Zn0.92Cd0.08Se (E_g = 2.61 eV) is a semiconductor.

Barium titanium selenide is a narrow-gap material. Its band gap is 0.2 eV.

The conduction band of Cu₂BaSiSe₄ lies approximately 2.62 eV above its valence band.

Take the band gap of SnS1.88Se0.12 to be 2.01 eV.

The valence and conduction bands of Na₂GeSe₃ are separated by about 2.6 eV.

It takes 1.86 eV to lift an electron across the band gap of TlGaSn₂Se₆.

For ZnCr₂Se₄, E_g = 1.28 eV.

Hg0.316Cd0.684Se has a band gap of about 1.03 eV.

The valence and conduction bands of zinc selenogallate are separated by 2.2 eV.

What is the band gap of tungsten(IV) selenide? It is around 1.2 eV.